Na₂ZnSn₂S₆
Bandgap: 2.71 eV

NaLiZnS₂
Bandgap: 3.41 eV

NaNbO₃
Bandgap: 3.4 eV

NaMo₆S₈
Bandgap: 0 eV